Laboratory data

HfN (Fm-3m): Position of the upper (longitudinal) zone-boundary acoustic Raman band under 32 GPa of pressure; up from 169 cm-1 at 0 GPa by measurement -> value 187 cm-1
La4Ti3O12 (R-3, powder, 20 K): Crystal-field splitting 10Dq of Mn4+ (peak of the 4A2g to 4T2g excitation band), tentatively assigned to Mn on the nearly regular, centrosymmetric Ti(1) site of La4Ti3O12, with 0.067% of Ti replaced by Mn, at 20 K by measurement -> value 18797 cm-1
HfN (Fm-3m): Position of the lower (transverse) zone-boundary acoustic Raman band under 32 GPa of pressure; up from 125 cm-1 at 0 GPa by measurement -> value 149 cm-1
Bi2Se3 (R-3m, nanostructure, 6 layers): Frequency of the lowest interlayer breathing mode (layers moving along c) in a Bi2Se3 sheet 6 quintuple layers thick; it rises as the sheet gets thinner and is absent in the bulk by measurement -> value 6.8 cm-1